Values from experiment

Experiment gives FeC3SO3 (P-1, 180 K) a unit cell of 17.12 Å³ per atom.

Experiment gives Pb2CS2O6 (Pnma) a unit cell of a = 16.343 Å, b = 8.76 Å, c = 4.592 Å, 14.94 Å³ per atom.

Experiments find that Na2BaCo(PO4)2 (P-3m1, trigonal glaserite-type) has a unit cell of a = 5.313 Å, c = 7.008 Å.

Experiment gives U (Im-3m) a unit cell of a = 3.532 Å, 22.03 Å³ per atom.

Experiment gives C16H18Cl2N2OZn (P-1, 293 K) a unit cell of 11.18 Å³ per atom.

Experiments find that Co0.7Ni0.3Zr2 (I4/mcm, 303 K) has a unit cell of a = 6.377 Å, c = 5.391 Å.

Experiment gives C5H4O3NBr (Pna21, 295 K) a unit cell of a = 7.637 Å, b = 15.95 Å, c = 5.545 Å, 12.06 Å³ per atom.

Experiment gives Li3TaO4 (Fm-3m) a unit cell of a = 4.215 Å.

Experiments find that NiSb2O6 (P-31m, powder) has a unit cell of a = 5.076 Å, c = 4.533 Å.

Experiments find that CsPbCl3 (Pm-3m) has a unit cell of a = 5.605 Å, 35.22 Å³ per atom.

Experiment gives Ba2Tl2CuO6 (Cmce) a unit cell of a = 5.465 Å, b = 23.246 Å, c = 5.497 Å, 15.87 Å³ per atom.

Experiment gives Gd2FeSbO7 (Fd-3m, powder, cubic pyrochlore, 295 K) a unit cell of a = 10.276 Å.

Experiment gives Pr12C6I17 (C2/c) a unit cell of 33.56 Å³ per atom.

Experiment gives LaCo2P2 (I4/mmm, powder, 20 K) a unit cell of c = 10.998 Å.

Experiment gives Sc0.8Nb0.2Fe2 (P63/mmc, 300 K) a unit cell of a = 4.949 Å, c = 8.088 Å.

Experiment gives KZnAs (P63/mmc) a unit cell of a = 4.23 Å, c = 10.234 Å.

Experiments find that CuH12C6N2O8 (P-1, 100 K) has a unit cell of 9.14 Å³ per atom.

Experiments find that Cs2SnCl6 (Fm-3m) has a unit cell of a = 10.347 Å, 30.77 Å³ per atom.

Experiment gives HoNi2B2C (I4/mmm, powder, body-centred tetragonal, 300 K) a unit cell of a = 3.517 Å, c = 10.522 Å.

Experiment gives CdGa2O4 (Fd-3m, powder) a unit cell of a = 8.59 Å.

Experiment gives Yb0.06Co4Sb11.6Sn0.4 (Im-3, filled skutterudite, 298 K) a unit cell of a = 9.05 Å.

Experiment gives KCl (Fm-3m, 298 K) a unit cell of a = 6.29 Å.

Experiments find that UCuP2 (I4/mmm) has a unit cell of a = 3.803 Å.

Experiments find that Rb4Au6S5 (P-62c) has a unit cell of a = 9.983 Å, c = 9.95 Å, 28.63 Å³ per atom.

Experiment gives CeMnSi (P4/nmm) a unit cell of a = 4.125 Å.

Experiment gives Li3PO4 (Pnma) a unit cell of a = 10.461 Å, b = 6.111 Å, c = 4.921 Å, 9.83 Å³ per atom.

Experiment gives MgMn6Sn6 (P6/mmm) a unit cell of a = 5.524 Å, c = 9.037 Å.

Experiment gives Na2CaS2O8 (C2/c) a unit cell of 12.78 Å³ per atom.

Experiment gives Gd (P63/mmc) a unit cell of a = 3.636 Å, c = 5.783 Å.

Experiment gives Ni4Sb8.8Sn3.2 (Im-3) a unit cell of a = 9.113 Å.

Experiments find that Cu3Sn (Cmcm, 293 K) has a unit cell of a = 5.519 Å, b = 47.768 Å, c = 4.332 Å, 14.27 Å³ per atom.

Experiment gives Ba2HfF8 (Pnma, 301 K) a unit cell of c = 11.881 Å.